CaMg1.42Zn0.58N2
Band gap: 2.8 eV

magnesium oxide
Band gap: 7.8 eV

MgEr2S4
Band gap: 2.38 eV

MgCu2
Band gap: 0 eV

copper magnesium tin sulfide
Band gap: 1.6 eV

Mg10Ir19B16
Band gap: 0 eV